Measured properties

Experiments find that CuI (F-43m, film, spectroscopic ellipsometry, 300 K) has a band gap of 3.1 eV.
Experiment gives Gd2MoO6 (C2/c, powder, absorption edge from reflection spectrum) a band gap of 3.3 eV.
Experiments find that ZnO (P63mc, film, UV-vis absorption) has a band gap of 3.2 eV.
Experiment gives HoVO4 (I41/amd, optical absorption) a band gap of 3.8 eV.
Experiments find that PbPS3 (P21/c) has a band gap of 2.6 eV.
Experiment gives TlCl (Pm-3m, luminescence excitation spectra) a band gap of 3.2 eV.
Experiments find that Te (P3221, film, 4.6 nm, scanning tunnelling spectroscopy) has a band gap of 0.6 eV.
Experiments find that BaIn2O4 (P21/c, powder, monoclinic, diffuse reflectance) has a band gap of 2.8 eV.
Experiments find that Cd0.89Mn0.11Te (F-43m, band-edge photoluminescence (acceptor-bound exciton), 0 K) has a band gap of 1.7 eV.
Experiment gives Ba2NdNbO6 (C2/m, nanostructure, UV-visible absorption) a band gap of 3.9 eV.
Experiment gives SnS0.55Se0.45 (Pnma, diffuse reflectance) a band gap of 1.1 eV.
Experiment gives B0.012Ga0.988As (F-43m, photoreflectance, 295 K) a band gap of 1.4 eV.